Ca2FeOsO6
Energy gap: 1.2 eV

calcium lanthanum sulfide (CaLa2S4)
Energy gap: 2.7 eV

dicalcium cuprate (Ca2CuO3)
Energy gap: 1.7 eV

potassium calcium trifluoride (KCaF3)
Energy gap: 10.86 eV

Ca6Sb0.94Bi1.06N2
Energy gap: 1.1 eV

Ca2FeClO3
Energy gap: 2.19 eV

C12A7 (Ca12Al14O33)
Energy gap: 7.0 eV

CALGO (CaGdAlO4)
Energy gap: 4.5 eV

CaV2O4
Energy gap: 0.07 eV

CaPd2Ge2
Energy gap: 0 eV